For NdOs4Sb12, the bandgap is zero.

The bandgap of BaOs4Sb12 is 0 eV, as it is metallic.

LaOs4As12 has a bandgap of 0 eV. It is a metal.

Be5Os is a metallic conductor, and has no bandgap.

OsB2 has no bandgap: it is a metal.

B2LuOs has no bandgap: it is a metal.

OsNb is a metallic conductor, and has no bandgap.

For Ga1.4In0.6O3, the bandgap is 3.98 eV.

LaTaO2N exhibits a bandgap of approximately 1.9 eV.

What is the bandgap of La2Co2Se2O3? It is 1.4 eV.